Bandgap
- YBi: 0 eV
- Bi₃Ni: 0 eV